The accepted value for the forbidden gap of Na₆ZnSe₄ is 3.0 eV. CsAgPSe₃ has a forbidden gap of 2.55 eV. The forbidden gap in thallium monoselenide (TlSe) amounts to 0.74 eV. For RhSe₃, the forbidden gap is 0.7 eV. The valence and conduction bands of iron diselenide are separated by about 0.9 eV. CsCu₅Se₃ exhibits a forbidden gap of approximately 1.4 eV. Ag₈SnSe₆ is a semiconductor with a forbidden gap of about 0.82 eV. The forbidden gap is 2.1 eV in Hg₃AsSe₄Br, against 1.41 eV in Sn₃Se₅S. With a forbidden gap of 1.78 eV, GaTe0.6Se0.4 is a semiconductor.